Ga2Sn2S5
Forbidden gap: 2.14 eV

Li2NiSn3S8
Forbidden gap: 1.35 eV

Bi2Te1.6S1.4
Forbidden gap: 0.2 eV

Li2ZnSiS4
Forbidden gap: 3.9 eV

PbTe0.45Se0.35S0.2
Forbidden gap: 0.34 eV

Ba3S(GeOS3)
Forbidden gap: 3.63 eV